Table 4. Band gap of some solids
Material	Eg (eV)
CdGa₂S₄	3.44
BiGaTeO₆	3.49
HgGa₂Se₄	1.95
GaTe	1.66